How wide is the bandgap in CdEr2S4? It's 1.8 eV.

The bandgap in erbium sesquisulfide (Er2S3) amounts to about 2.58 eV.

The bandgap in RbEr2AsS7 amounts to 2.42 eV.

E_g(TlDyP2Se6) = 2.03 eV.

CsCdDySe3 (E_g = 2.57 eV) is a semiconductor.

Ba2DySbO6 (E_g = 4.52 eV) is a wide-gap material.

Take the bandgap of dysprosium orthovanadate to be 3.72 eV.

E_g(CsDyZnS3) = 3.84 eV.

The bandgap of Dy2O2Bi is 0 eV, as it is metallic.

Dysprosium has no bandgap: it is a metal.